Laboratory data

compound	unit cell (measured)
CoFe2O4 (Fd-3m, powder, 298 K)	a = 8.389 Å
EuPd2Sb2 (P4/nmm)	a = 4.624 Å, c = 10.561 Å
BaNaCr2F9 (P21/c)	13.15 Å³ per atom
Ge3Bi2O9 (P63/m)	a = 7.006 Å, c = 9.786 Å, 14.86 Å³ per atom
IrTe2 (Pa-3, powder)	a = 6.432 Å
BaPd2Bi2 (P21/m)	a = 4.919 Å
LaY (P63/mmc)	a = 3.69 Å, c = 11.85 Å
CaMoO4 (I41/a, powder, tetragonal scheelite)	a = 5.224 Å, c = 11.427 Å
BaZr0.96Co0.04O3 (Pm-3m, nanostructure)	a = 4.183 Å
SmMnSbO (P4/nmm)	a = 4.135 Å, c = 9.418 Å
Zr2Co (I4/mcm, powder, 303 K)	a = 6.36 Å, c = 5.514 Å
TbGa (Cmcm)	a = 4.33 Å, b = 10.9 Å, c = 4.09 Å
Mg0.7Ni0.3Fe2O4 (Fd-3m, 300 K)	a = 8.346 Å
TlErP2Se6 (P21, powder, 293 K)	a = 6.728 Å
C14H16CoN6O4S2 (P-1, 100 K)	10.72 Å³ per atom
C8H8O4 (P21/c, 120 K)	a = 4.963 Å, b = 11.091 Å, c = 13.656 Å